The valence and conduction bands of WO₂Cl₂ are separated by 2.8 eV.

NaLa(WO₄)₂'s band gap is 4.07 eV.

VN0.80 is a metallic conductor, and has no band gap.

YVSe₂O₈ exhibits a band gap of about 2.7 eV.

The valence and conduction bands of NdVO₄ (zircon) are separated by about 3.72 eV.

V₃Al has no band gap: it is a metal.

$E_g$(Te₂V₂O₉) = 2.0 eV.

The band gap of VRu is 0 eV, as it is metallic.

What is the band gap of Al₁₀V? It has none, as it is a metal.

Zn₃V₂TeO₁₀ is characterized by a band gap of 2.96 eV.